V3O5 (P2/c, roughly, to the I2/c structure, by x-ray diffraction) was studied experimentally, and its transition pressure equals 6.3 GPa.

BaMoO4 (I41/a, roughly, to the fergusonite structure, by x-ray diffraction and Raman scattering, on a powder) was studied experimentally, and its transition pressure equals 5.8 GPa.